Laboratory data

compound & method & value [pm] \\
\hline
Ba(FeAs)2 (I4/mmm): Length of the remaining Fe-As bonds in BaFe2As2 with 29% of the As replaced by P, shortened from 239.82 pm in the undoped crystal & experiment & 236.89 \\
K3BP2 (C2/c): B-P bond length in the linear [P-B-P]3- anion of unsubstituted K3BP2 (x = 0); the bond lengthens to 186.8 pm (B-As) when all P is replaced by As & experiment & 176.7 \\
Ba3LiN (P63/mmc, powder): Ba-N bond length in the NBa6 octahedra of hexagonal Ba3BiN, the end member with all Li of LiBa3N replaced by Bi (x = 1) & experiment & 267.7 \\
RuN2 (Pnnm): Lattice constant a (Pnnm) at a pressure of 43 GPa, down from 407.3 pm at ambient pressure & experiment & 395.9 \\